| Compound | Bandgap (eV) |
|---|---|
| La₃Rh₄Sn₁₃ | 0 |
| ScRh₂ | 0 |
| Ru₂Y | 0 |
| YRuB₂ | 0 |
| RuS1.90 | 1.25 |
| RuS₂ | 1.3 |
| ZrRuP | 0 |
| TiSiRu₂ | 0.24 |
| RuBe₂ | 0 |
| YRuO₃ | 0.07 |